Laboratory data

As measured, NaNO2 (Imm2, 298.15 K) is found to have a formation enthalpy of -358.7 kJ/mol. As measured, TiN (Fm-3m, 298 K) is found to have a formation enthalpy of -338.1 kJ/mol. As measured, K2O2 (Cmce, 298 K) is found to have a formation enthalpy of -494.8 kJ/mol. HoOF (R-3m, powder, 298 K) was studied experimentally, and its formation enthalpy equals -1220 kJ/mol. PbWO4 (I41/a, 298 K) was studied experimentally, and its formation enthalpy equals -1121 kJ/mol. MgNi2 (P63/mmc) was studied experimentally, and its formation enthalpy equals -55.26 kJ/mol. Li2H2SO5 (P21, 298.15 K) was studied experimentally, and its formation enthalpy equals -1736 kJ/mol. As measured, HBO2 (Pnma, orthorhombic, form III, 298.15 K) is found to have a formation enthalpy of -791 kJ/mol. ThRh3 (Pm-3m) was studied experimentally, and its formation enthalpy equals -241 kJ/mol. TiB2 (P6/mmm, 298 K) was studied experimentally, and its formation enthalpy equals -328.5 kJ/mol. C14H10 (P21/c) was studied experimentally, and its formation enthalpy equals 126.7 kJ/mol. CoBr2 (P-3m1, 298 K) was studied experimentally, and its formation enthalpy equals -215.7 kJ/mol.